Experiment gives CuGaTe2 (I-42d, subtracted, 300 K) a thermal conductivity of 6.7 W/(m K).

Experiment gives Cd0.03Zn0.97Se (F-43m, 295 K) a thermal conductivity of 8.1 W/(m K).

Experiments find that Cu3SbS4 (I-42m, polycrystal, 98% dense, 300 K) has a thermal conductivity of 3.4 W/(m K).

Experiment gives SrSi2 (P4132, polycrystal, subtracted, 295 K) a thermal conductivity of 5.1 W/(m K).

Experiment gives Mn3Si2Te6 (P-31c, in the basal plane, 300 K) a thermal conductivity of 1.8 W/(m K).

Experiment gives GeBi3SbTe7 (P-3m1, in the basal plane, subtracted, 295 K) a thermal conductivity of 0.68 W/(m K).

Experiments find that Ag9TlTe5 (R-3c, 295 K) has a thermal conductivity of 0.21 W/(m K).

Experiments find that SiC (P63mc, 4-layer polytype, along c, 295 K) has a thermal conductivity of 324 W/(m K).

Experiments find that Si3N4 (P31c, 300 K) has a thermal conductivity of 59 W/(m K).

Experiments find that Hf3Ni3Sb4 (I-43d, polycrystal, 295 K) has a thermal conductivity of 2.7 W/(m K).

Experiment gives In0.53Ga0.47As (F-43m, 295 K) a thermal conductivity of 4.8 W/(m K).

Experiments find that BaCO3 (Pnma, polycrystal, 99% dense, 308 K) has a thermal conductivity of 2.3 W/(m K).